- Os0.5Ru0.5AsS (P21/c): unit cell (experimental) b = 5.94 Å, c = 6.04 Å
- TePb2O5 (Cc): unit cell (experimental) 14.6 Å³ per atom
- Cs2TeOF4 (Cmcm): unit cell (experimental) a = 6.7 Å, b = 14.64 Å, c = 7.17 Å, 22.0 Å³ per atom
- AgNdMo2O8 (I-4): unit cell (experimental) a = 5.3 Å, c = 11.62 Å
- C9H10N2 (P21, 153 K): unit cell (experimental) 9.3 Å³ per atom
- Sr3CrN3 (P63/m): unit cell (experimental) a = 7.72 Å, c = 5.25 Å
- VPH5O7 (P21/c, 293 K): unit cell (experimental) 9.5 Å³ per atom
- Ba3NdRu2O9 (P63/mmc, 6-layer polytype, powder): unit cell (experimental) a = 5.93 Å, c = 14.76 Å
- Hg (P21/c): unit cell (experimental) 45.1 Å³ per atom
- BiCuSeO (P4/nmm, powder, tetragonal ZrCuSiAs type, 300 K): unit cell (experimental) a = 3.92 Å, c = 8.91 Å
- C2H4O3N5 (P-1, 150 K): unit cell (experimental) 9.9 Å³ per atom
- V0.26Al0.74N (P63mc, wurtzite): unit cell (experimental) a = 3.16 Å, c = 5.07 Å
- CuBrLaNb2O7 (Cmmm, powder, alpha, orthorhombic, 20 K): unit cell (experimental) a = 7.79 Å, b = 7.8 Å, c = 11.69 Å
- Sr2H6Ru (Fm-3m): unit cell (experimental) a = 7.6 Å, 12.2 Å³ per atom
- Ca2AsI (R-3m): unit cell (experimental) a = 4.4 Å, c = 22.29 Å, 31.1 Å³ per atom
- KC6O4NH8 (C2/c, 100 K): unit cell (experimental) 10.4 Å³ per atom